ZnHg₃S₂Cl₄ has a wider band gap (2.65 eV) than Bi₂YO₄Cl (2.5 eV).